What is the band gap of Zr0.75Nb0.25B2? It has none, as it is a metal. BaHf0.64Zr0.36S3 (E_g = 1.96 eV) is a semiconductor. ZrGeTe4 has a 0.5 eV band gap. IrSiZr is a metallic conductor, and has no band gap. For Zr0.8Ti0.2S3, E_g = 1.65 eV. Zirconium pentatelluride (ZrTe5) is a narrow-gap material. Its band gap is 0.07 eV.